Table 9. Forbidden gap of some solids
Material	$E_g$ (eV)
Ru2UZn20	0
MgZn3Te4	2.4
SrZn2P2	1.7
ZnGa2Te4	1.35